FeGe2 (I4/mcm, 300 K): Logarithmic slope dln(chi)/dP of the magnetic susceptibility (field-induced moment, not an ordered moment) with hydrostatic pressure, 0 to 2 kbar, at 300 K in the paramagnetic phase; negative means the susceptibility falls on compression. Uncertainty ±0.3 per Mbar; chi = 1.7e-3 emu/mol at zero pressure | measured | value -2.23 1/Mbar
FeGe2 (I4/mcm, 77.3 K): Logarithmic slope dln(chi)/dP of the magnetic susceptibility (field-induced moment, not the ordered moment) with hydrostatic pressure, 0 to 2 kbar, at 77.3 K in the commensurate antiferromagnetic phase; negative means the susceptibility falls on compression. Uncertainty ±0.3 per Mbar; chi = 2.7e-3 emu/mol at zero pressure | measured | value -2.73 1/Mbar